CuAgZnSnS4 possesses a band gap of approximately 1.4 eV.

CeAgSb2 is a metallic conductor, and has no band gap.

AgTe4Au has no band gap: it is a metal.

Going from Ag5SbS4 to AgGaGe2Se6, the band gap rises from 1.6 eV to 2.15 eV.

For AgInSnSe4, the band gap is approximately 0.94 eV.